C (Fd-3m): Pressure derivative of diamond's bulk modulus at zero pressure, K0' = dK/dP (positive: stiffens under compression), from a Vinet fit to measured volume against pressure with K0 fixed at 444.5 GPa and V0 = 5.6693 cubic angstroms per atom; uncertainty 0.15 (95% confidence) by measurement -> value 4.18 1
Eu2O3 (Ia-3, powder, cubic C-type): B0' of cubic phase, third-order Birch-Murnaghan fit by measurement -> value 7.4 1